CoAs is a metallic conductor, and has no energy gap. The energy gap in Ca2CdAs2 amounts to 1.0 eV. How wide is the energy gap in Cd3As1.32P0.68? It's about 0.23 eV. The energy gap in As0.19P0.81 amounts to about 0.2 eV.